Table 7. Band gap of some solids
Material	$E_g$ (eV)
europium dihydride (EuH2)	1.85
H2	15.0
C18H42Bi2I9N3	2.02
Ba1.8H2.6I	3.1